The band gap is 0 eV for Co2Ge and 0.2 eV for Ge(BiTe2)2.